Ge2NdRu2 (I4/mmm, of the Nd moments, by heat capacity and resistivity, for Nd) | experimental | Néel temperature 17 K
FeBO3 (R-3c, by vibrating-sample magnetometry, on a single crystal) | experimental | Néel temperature 347 K
CeCu2Ge2 (I4/mmm, of the Ce moments, from the magnetisation, on a polycrystal, for Ce) | experimental | Néel temperature 4.2 K
DyMnO3 (P63cm, of the Mn moments, for Mn) | experimental | Néel temperature 68 K
TbAs (Fm-3m, by neutron diffraction) | experimental | Néel temperature 12 K
CuFeS2 (I-42d, of the Fe moments, for Fe) | experimental | Néel temperature 823 K
TbTiSi (P4/nmm, of the Tb moments, for Tb) | experimental | Néel temperature 286 K
Ge2Ho2Mg (P4/mbm) | experimental | Néel temperature 14 K